The conduction band of Ba2MgMoO6 lies about 2.7 eV above its valence band. For MgZn2, the forbidden gap is zero.